The valence and conduction bands of CZGeSe (Cu2ZnGeSe4) are separated by around 1.63 eV. The valence and conduction bands of CuInS0.8Se1.2 are separated by 1.09 eV. Cu3NbS3.2Se0.8 has a 2.43 eV bandgap. Consider Ga4SnSe7, which has a bandgap of around 2.55 eV. For SnZr0.58Ti0.42Se3, the bandgap is approximately 0.78 eV. Nb3Se4 is a metallic conductor, and has no bandgap. It takes around 2.0 eV to lift an electron across the bandgap of Rb4GeP4Se12. Ti3Se4 is a metallic conductor, and has no bandgap. Gallium(II) selenide (GaSe) has a bandgap of 2.05 eV. For hafnium(IV) selenide (HfSe2), the bandgap is about 1.13 eV.